Mo₄Ru₂Se₈ has a 1.3 eV gap.

The accepted value for the gap of EuAgSeF is about 2.11 eV.

The gap is 5.27 eV in Ge(SeO₃)₂, against 0.74 eV in TlSe.

CsCuPSe₃ has a 2.44 eV gap.

Consider Na₄MgGe₂Se₆, which has a gap of 2.53 eV.

How wide is the gap in Bi2Te2.1Se0.9? It's about 0.33 eV.

How wide is the gap in Al0.28In1.72Se3? It's around 2.0 eV.

PdSe₂ is characterized by a gap of around 0.4 eV.

What is the gap of Cu1.92Zn0.98Ge0.18Si0.85Se4? It is 1.95 eV.